RhW is metallic, so its band gap is 0 eV. Consider silver(I) tungstate (Ag2WO4), which has a band gap of around 3.21 eV. What is the band gap of magnesium tungsten oxide (MgWO4)? It is 4.06 eV. Zirconium tungstate is known to have a band gap of 4.0 eV.